compound	value (experimental) [Å]
Mn3Al10 (P63/mmc): Distance from the 12-fold (2a) Al/Si site to its six Mn neighbours in Mn3Al9Si (one Al in ten replaced by Si; Al and Si not told apart by experiment), shortened from 2.53 Å in Si-free Mn3Al10	2.48
Ba(AsRu)2 (I4/mmm, 295 K): Mean (Fe,Ru)-As bond length at room temperature in Ba(Fe0.62Ru0.38)2As2, with 62% of the Ru replaced by Fe (2.402 Å in BaFe2As2)	2.409
Mg2SiO4 (Imma, (Imma setting): Lattice constant c (Imma setting) at a hydrostatic pressure of 7.30 GPa, down from 8.257 Å at ambient pressure	8.125
MoN (P-6m2, powder): Lattice constant c of nitrogen-ordered P63mc MoN, made by high-pressure annealing of nitrogen-disordered MoN with the small WC-sized cell (c = 2.81 Å); the cell doubles along a and c on ordering	5.6188
V5S8 (C2/m, 293 K): Mean Fe–S bond length in FeV4S8 (V5S8 with one V in five replaced by Fe), averaged over the distances listed for both Fe sites; the source gives 2.390 Å for the mean V–S bond of undoped V5S8	2.3673
In (I4/mmm, powder, 78 K): Basal edge a of the face-centred tetragonal cell (√2 times the I4/mmm a) of indium with 5 at.% Hg at 78 K; it grows with Hg content while c/a falls (1.05929 here)	4.5815
Cs2WCl6 (Fm-3m, 100 K): Site-averaged W–Cl bond length in oxygen-substituted Cs2WCl6, at composition Cs2WO1.08Cl4.92 (18% of Cl replaced by O), 100 K	2.369
Nb (Im-3m): Linear coefficient B in the fit a = 3.1460 Å + B·x + 0.0373 Å·x² to measured lattice parameters of bcc Mo(1-x)Nb(x), x being the Nb atom fraction from 0 to 1 (pure Nb at x = 1); positive means that replacing Nb by Mo shrinks the lattice	0.1192